Band gap
- DyMn₂O₅: 1.78 eV
- cadmium oxide (CdO): 0.84 eV
- Al0.2Ga1.8O3: 4.79 eV
- KGd(WO₄)₂: 4.3 eV
- BiYWO₆: 2.71 eV
- Cd₁₂Ge₁₇B₈O₅₈: 4.27 eV
- tungsten(VI) dichloride dioxide (WO₂Cl₂): 2.8 eV
- GdBi₂ClO₄: 2.34 eV
- dysprosium orthoniobate (DyNbO₄): 4.93 eV
- CsNbWO₆: 3.5 eV